Reported measurements

formula, source, pressure slope of the gap [meV/GPa]
"InN (P63mc, by optical absorption)", experimental, 30
"CrPbO4 (P21/c, by optical absorption, on a natural single crystal)", experimental, -46